The band gap is 0.12 eV for GaNb4Se8, 4.75 eV for Zn0.5Mg0.5Ga2O4, 0.35 eV for FeGa2.466Al0.534 and 0.72 eV for Ga0.5In0.5As.